Zn0.92Cd0.08Se is a semiconductor with a band gap of 2.61 eV.

Take the band gap of Mg0.27Zn0.73O to be 3.92 eV.

ZnCr2Se4 is a semiconductor. Its band gap is around 1.28 eV.

Consider Cd0.9716Zn0.0284Te, which has a band gap of approximately 1.53 eV.